Laboratory data

When HfPd2Al (Fm-3m, polycrystal) is measured, the unit cell is a = 6.37 Å.
When LiAsO3 (C2/c) is measured, the unit cell is 11.8 Å³ per atom.
When MnNiSb (F-43m) is measured, the unit cell is a = 5.91 Å, 17.2 Å³ per atom.
Researchers measured H4C5IN (Fdd2, 143 K) and found that its unit cell is a = 10.39 Å, b = 14.39 Å, c = 7.88 Å, 13.4 Å³ per atom.
Researchers measured Er4RhIn (F-43m) and found that its unit cell is a = 13.43 Å.
When CaBi6P4O20 (P-1, 293 K) is measured, the unit cell is 13.4 Å³ per atom.
When Sc0.83Al0.17F3 (Pm-3m, cubic ScF3 type, 300 K) is measured, the unit cell is a = 3.95 Å.
When C3H4O4N6 (Pna21, 150 K) is measured, the unit cell is a = 12.73 Å, b = 9.98 Å, c = 5.14 Å, 9.6 Å³ per atom.
Researchers measured Co0.5Ni0.5 (Fm-3m, face-centred cubic disordered solid solution, 300 K) and found that its unit cell is a = 3.53 Å.
When SiF4 (I-43m) is measured, the unit cell is a = 5.41 Å, 15.8 Å³ per atom.
Researchers measured Mn3Cu0.85Co0.15N0.93 (Pm-3m, 295 K) and found that its unit cell is a = 3.9 Å.
Researchers measured Zn4B6SO12 (I-43m, 80 K) and found that its unit cell is a = 7.63 Å, 9.7 Å³ per atom.
When Ta1.02Mn1.98 (P63/mmc, 300 K) is measured, the unit cell is a = 4.87 Å, c = 7.97 Å.
Researchers measured RbAsF6 (R-3) and found that its unit cell is c = 7.59 Å.
When H8C5S2N4O3 (P21/c) is measured, the unit cell is 10.9 Å³ per atom.
Researchers measured Pb (Fm-3m) and found that its unit cell is a = 4.95 Å, 30.3 Å³ per atom.